VAl(TeO₄)₂
Energy gap: 2.9 eV

NaRhO₂
Energy gap: 1.8 eV

manganese orthotellurate (Mn₃TeO₆)
Energy gap: 2.6 eV

copper(II) tantalate (CuTa₂O₆)
Energy gap: 2.4 eV